NaAsS₂ has a band gap of 2.23 eV.

Tl₃SbS₃ is characterized by a band gap of around 1.8 eV.